Laboratory data

compound & method & value [cm-1/GPa] \\
\hline
Cs3Sb2Br9 (P-3m1, powder): Slope of the lowest Raman mode (Eg, 30.2 cm-1 at ambient pressure) with hydrostatic pressure, not uniaxial stress, from 3 to about 7 GPa, still in the trigonal phase; positive means the frequency rises on compression & experiment & 0.4 \\
Al2O3 (R-3c, powder): Pressure slope of the Eg Raman mode at 378.4 cm-1 in corundum; positive means the frequency rises under compression (run to 20 GPa, hydrostatic below 10 GPa) & experiment & 1.335 \\